The forbidden gap in CsLiMoO4 amounts to 4.2 eV.

Eg(CsSbS6) = 2.25 eV.

The conduction band of Cs2MnP2Se6 lies around 2.19 eV above its valence band.

For CsZnLaTe3, the forbidden gap is 2.12 eV.

The accepted value for the forbidden gap of CsGaS3 is about 2.78 eV.

It takes about 2.42 eV to lift an electron across the forbidden gap of CsSnBrCl2.